Experimental results

Task: give the experimental result for BaCu2Si2O7 (Pnma).
Answer: unit cell a = 6.87 Å, b = 13.19 Å, c = 6.91 Å, 13.0 Å³ per atom

Task: give the experimental result for La0.36Sm0.40Dy0.36Er0.36Y0.52O3 (C2/m, powder, B-type monoclinic (Sm2O3-type), 300 K).
Answer: unit cell a = 14.14 Å, b = 3.56 Å, c = 8.76 Å